Ce₂S₃
Band gap: 2.0 eV

CeNi
Band gap: 0 eV

CeAl₃
Band gap: 0 eV

Ce₂Re₃Si₅
Band gap: 0 eV

CeO₂
Band gap: 3.2 eV

Ce₃Pt₃Sb₄
Band gap: 0.08 eV

CeTiGe
Band gap: 0 eV

CeIr₃
Band gap: 0 eV

CePd₂Si₂
Band gap: 0 eV

CeRu₄P₁₂
Band gap: 0.08 eV